Bandgap
- LaTmS3: 1.6 eV
- K2Sn2S5: 2.36 eV